Reported measurements

As measured, SrMnO3 (Pm-3m, 5 K) is found to have a static permittivity of 110.
Mg0.93Zn0.07V2O6 (C2/m, 95.3% dense) was studied experimentally, and its static permittivity equals 9.3.